Some typical values of the band gap are 2.52 eV for C30H38N2O2S2 and 3.07 eV for Li2BaSnS4.